Experimental results

[experimental] SnTe (Fm-3m, film, 295 K): Approximate depth of the indium impurity band below the valence band edge (positive means inside the valence band) in Sn1-xInxTe with x = 0.04 to 0.30, from the pinned Burstein-Moss absorption edge, assuming a 0.18 eV band gap and mirror-symmetric bands: value = 400 meV